LuMo6Se8 has a band gap of 0 eV. It is a metal.

Lutetium monosilicide is metallic, so its band gap is 0 eV.

Take the band gap of Lu2EuSe4 to be 1.7 eV.

Lu2SO2 is characterized by a band gap of 4.48 eV.

Lutetium dodecaboride (LuB12) has no band gap: it is a metal.

Consider lutetium vanadate, which has a band gap of about 3.8 eV.